The energy gap of Na(FeSb3)4 is 0 eV, as it is metallic.

Sodium tetratungstate (Na2W4O13) (Eg = 3.1 eV) is a wide-gap material.

NaCu5S3 possesses an energy gap of around 0.49 eV.

NaSb possesses an energy gap of 0.82 eV.

Another example is Na6ZnSe4, with an energy gap of 3.0 eV.

Na2Te3Mo3O16 is known to have an energy gap of 2.95 eV.

NaAlSi has an energy gap of 0 eV. It is a metal.

Sodium iodide (NaI) possesses an energy gap of 5.9 eV.

NaCu2O2 is known to have an energy gap of 2.25 eV.

The energy gap of Na0.35K0.65AsSe2 is 2.01 eV.